In0.91Ga0.09As
Forbidden gap: 0.47 eV

indium(III) fluoride (InF₃)
Forbidden gap: 8.2 eV

SmInO₃
Forbidden gap: 4.12 eV

Ga1.8In0.2O3
Forbidden gap: 4.36 eV

diindium trioxide
Forbidden gap: 2.8 eV

Ba₂InO₃F
Forbidden gap: 4.28 eV

In₂Au
Forbidden gap: 0 eV

Bi₂InNbO₇
Forbidden gap: 2.7 eV

Ba₃In₂Ag₂Se₂O₅
Forbidden gap: 1.44 eV

Cu₃Cd₂In₃S₈
Forbidden gap: 1.43 eV